AuZn has a bandgap of 0 eV. It is a metal.

The valence and conduction bands of Zn(OH)F are separated by around 3.6 eV.

MgZn has a bandgap of 0 eV. It is a metal.

Zn0.11Cd0.89Se is characterized by a bandgap of about 1.82 eV.

NdZnAsO is a semiconductor whose bandgap is 1.9 eV.

For Zn0.07Ga0.93N0.93O0.07, $E_g$ = 2.89 eV.